The bandgap of Sr0.95Ti0.995Cu0.005O3 (3.3 eV) is narrower than that of K2Ti4O9 (3.54 eV).

LiCu3TiS4 (E_g = 2.23 eV) is a semiconductor.

Bi3TiNbO9 is a wide-gap material whose bandgap is 3.1 eV.

The bandgap of TiSi2 is 0 eV, as it is metallic.

What is the bandgap of BaTiO3? It is approximately 3.22 eV.